TlSbP2S6
Band gap: 2.34 eV

In2FeS4
Band gap: 1.38 eV

AgGaS2
Band gap: 2.7 eV

ThS
Band gap: 0 eV

VS4
Band gap: 1.0 eV

Cu2SrGeS4
Band gap: 2.8 eV

ZnDy2S4
Band gap: 3.1 eV

CuInS1.2Se0.8
Band gap: 1.16 eV

Sr2FeGe2S6O
Band gap: 2.24 eV

Li2ZnGeS4
Band gap: 4.07 eV